Band gap
- calcium gallium sulfide (CaGa2S4): 4.2 eV
- Ga1.04In0.96P2: 1.9 eV
- mercury thiogallate (HgGa2S4): 2.84 eV
- Ga2.5As1.5Se1.5: 1.6 eV
- Li0.95Zn0.05Ge1.95Ga0.05N3: 3.81 eV
- silver gallium sulfide: 2.7 eV
- Ga0.51In0.49P: 1.9 eV
- (K3I)SmB12(GaS4)3: 2.35 eV
- gallium(II) telluride: 1.66 eV
- silver gallium ditelluride: 1.32 eV